TePb (Fm-3m): Slope da/dx of the cubic lattice constant of rock-salt Pb1-xCdxTe with the fraction x of Pb replaced by Cd, linear for x up to 0.11; negative means the lattice shrinks as Cd is added | measured | value -0.43 angstrom per unit x